The bandgap in LaOBiS2 amounts to 1.0 eV. The bandgap of LaIn3 is 0 eV, as it is metallic.